Some typical values of the forbidden gap are 0 eV for CeOs₂, 0.08 eV for Cd₂Os₂O₇, 0 eV for OsBe₂, 2.3 eV for Os₂Si₃, 0.33 eV for Ca₂NiOsO₆, 0 eV for KOs₂O₆, 0 eV for AsOsZr, 0 eV for Y₃Os₈B₆, 0 eV for YbOs₄Sb₁₂ and 0 eV for Os₂Sc.